AlLa3 is a metal, with no band gap. URu2Al10 has no band gap: it is a metal. AlH3 is a wide-gap material with a band gap of 3.72 eV. For SrAl12O19, $E_g$ = 7.6 eV. Pd2ZrAl has no band gap: it is a metal. ZnAl2Se4 has a 3.5 eV band gap. CePd2Al has no band gap: it is a metal. What is the band gap of CeFe2Al10? It is around 0.06 eV. The band gap in CsAl0.33W1.67O6 amounts to 3.5 eV. CoAl is a metal ($E_g$ = 0 eV).